BaHf0.64Zr0.36S3
Band gap: 1.96 eV

BaTeO3 (P21/m)
Band gap: 3.7 eV

Ba
Band gap: 0 eV

Ba4Ga4SnSe12
Band gap: 2.16 eV

BaBi2Nb2O9
Band gap: 3.3 eV

Ba0.75Sr1.25ZnWO6
Band gap: 3.58 eV